Ba2Cd2Cu2S5 is a semiconductor with a band gap of 2.21 eV.

Eg(lithium orthothiostannate (Li4SnS4)) = 3.54 eV.

Nd4(GeS4)3 is known to have a band gap of about 2.62 eV.

Another example is nickel disulfide (NiS2), with a band gap of 0.27 eV.

The band gap in Tl4GeS4 amounts to 2.1 eV.

The accepted value for the band gap of Cu2BaSnS4 is 1.95 eV.

TlSbP2S6 (Eg = 2.34 eV) is a semiconductor.

HfS0.8Se1.2 has a 1.54 eV band gap.

Lead(II) sulfide (Eg = 0.41 eV) is a narrow-gap material.

Eg(Pb9As4S15) = 1.6 eV.